Values from experiment

composition, source, value [GPa]
"GeTe (R3m, powder, 295 K): Pressure at which rhombohedral GeTe transforms to the cubic NaCl-type structure on compression at room temperature (methanol-ethanol-water medium), with no observable volume jump", experimental, 3
"VFeSb (F-43m): Pressure at which VFeSb, cubic half-Heusler (MgAgAs type) at atmospheric pressure, was obtained instead in a hexagonal ZrBeSi-type (ordered Ni2In) structure by synthesis at 900 °C; a synthesis condition at high temperature, not a measured transition threshold", experimental, 5
CdSe (P63mc): Pressure at which bulk CdSe transforms from wurtzite to rocksalt on compression (approximate), experimental, 3
"TiSi2 (Fddd, powder, 295 K): Pressure up to which the C54 structure of TiSi2 persists on compression at room temperature with no phase transition (the highest pressure reached, so a lower bound on any transition pressure)", experimental, 52
"BaSnO3 (Pm-3m, powder): Zero-pressure bulk modulus, -V dP/dV, describing how the cubic cell of BaSnO3 shrinks under hydrostatic pressure at room temperature, from a third-order Birch-Murnaghan fit up to about 49 GPa with B0' = 5.4 and V0 = 69.62 Å3", experimental, 176
"PbSe (Fm-3m, powder, 150 K): Pressure at which rock-salt PbSe begins to transform to the orthorhombic high-pressure phase PbSe-II on compression at 150 K (first appearance of its Bragg peaks)", experimental, 4.18
"SiIr (Pnma): Pressure above which IrSi forms a monoclinic phase under combined high-pressure and high-temperature treatment (a synthesis threshold with heating, not a room-temperature transition pressure)", experimental, 25
"In2O3 (Pbca, powder): Pressure at which the gradual transition from corundum-type R-3c In2O3 to the Pbca (Rh2O3-III type) phase is complete on compression at room temperature, by Raman scattering; it starts at 15 GPa", experimental, 26
"OsB2 (Pmmn): Resistance of the cell volume to applied pressure, as the bulk modulus -V dP/dV (positive: the volume shrinks under pressure), from in situ high-pressure X-ray diffraction of orthorhombic OsB2; lower end of the 365-395 GPa range reported for one experiment", experimental, 365
"LiGaO2 (R-3m, powder, 1123 K): Approximate pressure at which the R-3m (alpha) phase of LiGaO2 was seen to form from the ambient orthorhombic Pna21 (beta) phase at about 850 °C; R-3m is the high-pressure phase (a formation condition, not a reversed equilibrium boundary)", experimental, 3
"CePd2.02Ge1.98 (I4/mmm): critical pressure, antiferromagnetic to non-magnetic", experimental, 11
"MgCl2 (P-3m1, powder): Pressure at which rhombohedral R-3m (CdCl2-type, alpha) MgCl2 begins to transform to the 1T P-3m1 (CdI2-type, beta) structure on compression at room temperature; 1T is the high-pressure phase, the two coexist over about 3 GPa, and the change reverses on release", experimental, 0.7
"FeCO3 (R-3c, powder, rhombohedral siderite I (calcite type), 300 K): iso-symmetric high-spin to low-spin transition of Fe2+", experimental, 42
"B2Os (Pmmn): Resistance of the OsB2 unit-cell volume to pressure, as the bulk modulus -V dP/dV from high-pressure X-ray diffraction (positive: the cell shrinks as pressure rises); lower end of the reported range of 365-395 GPa", experimental, 365
"SiO2 (P3121, 873 K): Elastic constant C12 of quartz after heating changes it from the trigonal low form (P3121/P3221) to the hexagonal high form (beta, P6222/P6422), at 600 °C. An absolute value, not a difference; up from a mean measured 6.9 GPa for low quartz at room temperature", experimental, 12
"Tl (P63/mmc, powder, 295 K): Pressure at which hcp Tl transforms to fcc on compression at room temperature (quasi-hydrostatic pressure, not biaxial strain)", experimental, 3.5
"Si3N4 (Fd-3m, powder): Volume compression of spinel Si3N4 under pressure, given as the zero-pressure bulk modulus K0 = -V dP/dV (positive: the cell shrinks), from the ambient-temperature equation of state with K0' = 4 and V0 = 8.29 A^3 per atom; uncertainty 5 GPa", experimental, 308
Fe4O5 (Cmcm): Pressure (compression positive) at which the transport gap of Cmcm Fe4O5 closes and it turns metallic at room temperature; the activation energy falls gradually above about 50 GPa, experimental, 88
"CdTe (F-43m, transition to rock-salt): transition to the rock-salt phase from optical absorption", experimental, 3.8
"C6H12 (P21/c): Pressure at which Raman spectra show that monoclinic cyclohexane (phase IV, P21/n) has transformed to the triclinic phase V on static compression; only gradual changes were seen up to 5.0 GPa", experimental, 7.8
"CuSbS2 (Pnma): Axial modulus of the b axis (3.80 A, in the (001) plane) under hydrostatic pressure up to 10.7 GPa, not biaxial strain. Second-order Birch-Murnaghan fit on the scale of a volume modulus (linear compressibility is 1/(3K)); positive means that b shortens under pressure", experimental, 76
"Fe2O3 (R-3c): Volume incompressibility of the hematite cell, -V dP/dV at zero pressure (positive: the cell shrinks under pressure), from a Birch-Murnaghan fit up to 25.3 GPa with K' fixed at 4", experimental, 207
"CO2 (Pa-3, 300 K): Adiabatic bulk modulus of CO2-I under a pressure of 10.19 GPa at 300 K (the value itself, up from 15.15 GPa at a pressure of 1.74 GPa)", experimental, 60.93
"ScSb (Fm-3m, powder, 295 K): Bulk modulus of NaCl-type ScSb at ambient pressure (-V dP/dV, positive as the volume shrinks under pressure), from room-temperature compression data; approximate value given jointly for ScSb and YSb", experimental, 58